formula, source, unit cell
"Y2NbTiO7 (Fd-3m, 298 K)", measured, a = 10.181 Å